Experimental results

## GeTe (R3m, polycrystal): Critical In content x in Ge1-xInxTe at which the room-temperature structure changes from polar rhombohedral (below) to cubic (above); the rhombohedral distortion and the cell volume both decrease as x rises to this value, and the two phases coexist for x from 0.08 to 0.14
Measured results
value: 0.12 In fraction x on the Ge site